Going from TeO3 to La(OH)SO4, the band gap rises from 3.25 eV to 5.18 eV.

BaBi2Nb2O9 is a wide-gap material whose band gap is about 3.3 eV.

BaZr0.5Sn0.5O3 has a 4.2 eV band gap.